Another example is Mn(BiTe2)2, with a band gap of about 0.17 eV. The accepted value for the band gap of Cd0.2945Hg0.7055Te is 0.22 eV. What is the band gap of Cd0.89Mn0.11Te? It is 1.75 eV. Cesium hexaiodotellurate(IV) possesses a band gap of about 1.5 eV.